Zn0.24Ga0.76N0.76O0.24 (E_g = 2.78 eV) is a semiconductor. The valence and conduction bands of Y3GaO6 are separated by about 5.49 eV. The valence and conduction bands of SnB2O3F2 are separated by 5.1 eV. Another example is cerium(III) vanadate (CeVO4), with a bandgap of 1.8 eV. For tellurium(IV) oxide, E_g = 3.8 eV. Sr2Ni0.6Zn0.4TeO6 is a wide-gap material whose bandgap is approximately 3.8 eV.